Some typical values of the band gap are 0.88 eV for Cu3AsSe4 (I-42m), 2.2 eV for NaK3Sn3Se8, 0.31 eV for MnSb2Se4 and 1.93 eV for SrZnSiSe4.